Experimental results

composition	value (experimental) [K]
FeAgO2 (P63/mmc, powder): Curie-Weiss temperature of 2H-AgFeO2, from the susceptibility between 150 and 300 K; the negative sign means that the net Fe-Fe exchange is antiferromagnetic	-122
FeSn2 (I4/mcm): Temperature below which the collinear C-type antiferromagnetic order of FeSn2 turns into a non-collinear (canted) antiferromagnetic order, with successive Fe spins along c about 18 degrees apart around [110]; uncertainty 1 K	93
V2ZnO4 (Fd-3m, polycrystal): Spin-glass freezing temperature (no long-range magnetic order) of the spinel with 80% of the Zn replaced by Li, Li0.8Zn0.2V2O4, from the ac susceptibility peak	9
Cr2CoO4 (Fd-3m, nanostructure): Ferrimagnetic Curie temperature of CoCr2O4 nanoparticles with 10% of the Co replaced by Cu, up from 97.7 K in the undoped sample of the same series	101.1
Gd (P63/mmc, film, 8 nm, (0001) face): Ferromagnetic Curie temperature of an 8 nm Gd(0001) film on W(110), as deposited at 300 K and unannealed (it rises to the bulk value on annealing)	273
ZrSiO4 (I41/amd): Temperature coefficient B of the solubility of dilute Ti (mainly replacing Si) in zircon saturated with rutile, in log10(ppm Ti by weight) = 6.01 - B/T, for 580-1450 C and about 1-2 GPa. Positive means that dissolving Ti is endothermic; the enthalpy, 2.303 R B, is about +97 kJ per mole of Ti	5080
BaTiO3 (Amm2, polycrystal): Temperature of the transition from the orthorhombic (Amm2) to the tetragonal ferroelectric phase on heating, with 10% of Ba replaced by Ca (Ba0.9Ca0.1TiO3); Ca lowers this transition	231
MnSb (P63/mmc, polycrystal): Ferromagnetic Curie temperature with 40% of the Mn replaced by Cr, Mn0.6Cr0.4Sb; lowered from 480 K in undoped MnSb made the same way	385
CsVBr3 (P63/mmc): Néel temperature from magnetic susceptibility, below which the V spins order antiferromagnetically: antiparallel from one V plane to the next along the c-axis chains, with a 120° triangular arrangement between chains	20.3
FeB (Pnma): Approximate ferromagnetic Curie temperature of Fe0.6Ni0.4B (40% of Fe replaced by Ni), from a broad ac-susceptibility anomaly; lowered from 590 K in FeB	320
FeGe (P213, polycrystal): Magnetic ordering temperature of cubic FeGe with 60% of the Fe replaced by Co (Fe0.4Co0.6Ge), the composition at which the helical order becomes ferromagnetic	140
SiNi (P213, powder): Temperature of the boundary between the Pmmn phase of NiSi (stable below) and the FeSi-type P213 phase (stable above), at 13 GPa; it is nearly independent of pressure, and the two phases coexist over a range near it	1070
Bi2TeSe2 (R-3m): Approximate superconducting transition temperature of Bi2Se2Te compressed to 4.3 GPa, still in its rhombohedral structure	2.2
TiAu (Pmma, polycrystal): Antiferromagnetic Néel temperature under 15.0 GPa of quasi-hydrostatic pressure (30.7 K at 2.2 GPa in the same sample)	25.9
Zn(CrS2)2 (Fd-3m): Neel temperature of single-crystal ZnCr2S4, below which the paramagnet orders as an incommensurate helical antiferromagnet	13.8
TiAu (Pm-3m): Martensite finish temperature Mf of equiatomic TiAu: the transformation from the CsCl-type (B2) phase to the orthorhombic Pmma (B19) phase is complete on cooling	863
Mn3GaN (Pm-3m, film, 35 nm): Temperature of the ferromagnetic-like transition below which a net moment grows (ascribed to ferrimagnetic M-1 order coexisting with the triangular antiferromagnetic order), in a (001) film with about 0.3% biaxial strain (c/a = 0.9962, in-plane axes longer than the film normal)	200
CrO2 (P42/mnm, powder): Ferromagnetic Curie temperature of undoped CrO2, the reference point of a series with V replacing Cr	396
Cr2NiO4 (Fd-3m, powder): Temperature below which the cubic spinel distorts to tetragonal (Jahn-Teller transition) with all the Ni replaced by Cu, the end of an almost linear rise with Cu content from 317 K in NiCr2O4	846
GdB6 (Pm-3m): Curie-Weiss temperature (negative means antiferromagnetic exchange) of Gd1-xLaxB6 with x = 0.27 of the Gd replaced by La; its magnitude falls from that of pure GdB6, which has -66 K	-46
TiAu (Pm-3m): Austenite finish temperature Af of equiatomic TiAu: the reversion of the orthorhombic Pmma (B19) phase to the CsCl-type (B2) phase is complete on heating	904
VCo2Sn (Fm-3m): Ferromagnetic Curie temperature of Co2VSn with no V replaced by Ti (x = 0 end of Co2V1-xTixSn)	95
Ni (Fm-3m, polycrystal): Ferromagnetic Curie temperature of pure fcc Ni (no Co, x = 0), the reference for Ni0.5Co0.5, which orders at 1117 K in the same work	628
Fe3Ge (Pm-3m): Ferromagnetic Curie temperature of the Ni-rich face-centred cubic (Cu3Au-type) alloy (Fe1-xNix)3Ge at x = 0.6, with 60% of the Fe replaced by Ni; it falls as more Ni is added	420